The forbidden gap is 2.49 eV for Cu1.10Ga1.09Ge0.91S4, 0.4 eV for Ga0.6In0.4Sb, 0 eV for ThGa2, 1.82 eV for CuGa3Se5, 0 eV for URuGa and 3.15 eV for Sr2GeGa2S6O.